compound & method & band gap [eV] \\
\hline
GaSe0.316Te0.684 (R3m, nanostructure, micro-photoluminescence peak, 295 K) & experiment & 1.34 \\